RbGeBr₃'s bandgap is 2.74 eV.

Another example is Pb₂GeS₄, with a bandgap of around 2.29 eV.

TaGeSi has no bandgap: it is a metal.

Li₄MgGe₂S₇ is known to have a bandgap of about 4.12 eV.

With a bandgap of 0.2 eV, GeSbBiTe₄ is a narrow-gap material.

YbNi₂Ge₂ is a metal ($E_g$ = 0 eV).